| Material | Gap (eV) |
|---|---|
| GaTe0.65Se0.35 | 1.8 |
| Zn0.1Cd0.9Te0.1S0.9 | 2.16 |